Values from experiment

[measured] MnSe (P-3m1, film, 1 layer): unit cell = a = 4.3 Å
[measured] LiH7C4O6 (P21/c, 25 K): unit cell = 9.02 Å³ per atom
[measured] Al1.984Fe0.054Si0.972O5 (Pnma): unit cell = a = 7.685 Å
[measured] C7H16I3NO2Pb (Cc, 173 K): unit cell = 13.21 Å³ per atom